Hg0.85Mn0.15Se has a band gap of around 0.41 eV.

Consider mercuric bromide, which has a band gap of 3.6 eV.

Cd2Hg2Br2S2 has a band gap of around 2.41 eV.

For KHgAs, E_g = 0.14 eV.

Hg2Ta2O7 is known to have a band gap of 1.8 eV.

AgHgPS4 is a semiconductor with a band gap of 2.63 eV.